Reported measurements

[experimental] Rb5Bi4 (C2/m, 293 K): unit cell = a = 12.95 Å, b = 5.79 Å, c = 12.02 Å